Values from experiment

Researchers measured GeO2 (P3221) and found that its elastic constant C13 is 32 GPa.